| Compound | $E_g$ (eV) |
|---|---|
| GeS0.15Se0.85 | 1.21 |
| Sr3Sc2Ag2Se2O5 | 2.4 |